formula & method & unit cell \\
\hline
Sr3Ti2O7 (I4/mmm) & experiment & a = 3.9 Å \\
Cs2Pd(IBr2)2 (I4/mmm) & experiment & a = 8.49 Å, c = 9.09 Å \\
ZnFe5O8 (Fd-3m) & experiment & a = 8.43 Å \\
Cu2ZnSnS4 (I-42m) & experiment & a = 5.43 Å, c = 10.84 Å \\
TaCrB4 (P6/mmm) & experiment & a = 3.02 Å, c = 3.21 Å \\
C18H10Cl8CuF4N2S2 (P-1, 293 K) & experiment & 14.8 Å³ per atom \\
BaSm2PtO5 (P4/mbm) & experiment & a = 6.69 Å, c = 5.9 Å, 14.6 Å³ per atom \\
HgCl (I4/mmm) & experiment & a = 4.48 Å, c = 10.91 Å, 27.3 Å³ per atom \\
SrLaCuS3 (Pnma, powder) & experiment & a = 11.24 Å, b = 4.11 Å, c = 11.6 Å \\
LaC2 (I4/mmm, powder, tetragonal CaC2-type) & experiment & a = 3.93 Å, c = 6.57 Å \\
GdGa2 (P6/mmm) & experiment & a = 4.22 Å, c = 4.14 Å, 21.3 Å³ per atom \\
BaPr2MnS5 (I4/mcm) & experiment & a = 7.89 Å, c = 13.8 Å, 23.8 Å³ per atom \\